Reported measurements

KCdAg3(CN)6 (P312, 295 K) | measured | highest zone-centre phonon 2170 cm⁻¹